Band gap
- chromium monoboride (CrB): 0 eV
- PdCrO₂: 0 eV
- cadmium selenochromite: 1.3 eV
- manganese(II) chromite: 2.5 eV